Mn3B4
Gap: 0 eV

manganese aluminium boride (Mn2AlB2)
Gap: 0 eV

dysprosium nickel borocarbide
Gap: 0 eV

B (β-rhombohedral)
Gap: 1.56 eV

boron phosphide
Gap: 2.0 eV

niobium diboride
Gap: 0 eV